composition	value (measured) [mol %]
Cs2AgBiBr6 (Fm-3m, powder): Miscibility limit of I on the Br sites of ball-milled Cs2AgBiBr6, as a share of all halide; above it non-perovskite phases segregate	3
Ta2C (P-3m1, polycrystal): Solubility limit of Zr in carbon-ordered alpha-Ta2C at 1500 degC, as the approximate percentage of Ta atoms replaced by Zr, in equilibrium with Ta-rich metal and Zr-rich monocarbide	20